Band gap
- CsPbBr0.9Cl2.1: 2.72 eV
- CsInSe2: 2.81 eV
- Cs2AgSbBr6: 1.64 eV
- Cs3Sb2Br9: 2.36 eV